Table 5. Band gap of some solids
Material	E_g (eV)
Cs2Te	3.3
Hg0.8Cd0.2Te	0.17
CrTe	0
In2Cu0.9AgTe4	0.89